Experimental results

By experiment, one obtains for Mn3Ge (P63/mmc, roughly, with the composition Mn₃.₀₄Ge₀.₉₆, by SQUID magnetometry, on a single crystal) a Néel temperature of 372 K. By experiment, one obtains for Y(MnSi)2 (I4/mmm) a Néel temperature of 510 K. By experiment, one obtains for FePt3 (Pm-3m) a Néel temperature of 160 K. By experiment, one obtains for MnPS3 (C2/m, roughly, from the magnetic susceptibility, on a single crystal) a Néel temperature of 78 K. Measurements on YbRu2Ge2 (I4/mmm, of the Yb moments, by heat capacity and susceptibility, on a single crystal, for Yb) yield a Néel temperature of 6.5 K. Measurements on Sr2IrO4 (I41/acd, by neutron diffraction, on an array of single crystals) yield a Néel temperature of 240 K. Measurements on PbCu(SO4)(OH)2 (P21/m, from the magnetic susceptibility, on a natural single crystal) yield a Néel temperature of 2.75 K. By experiment, one obtains for KNiF3 (Pm-3m, by SQUID magnetometry, on a single crystal) a Néel temperature of 245 K.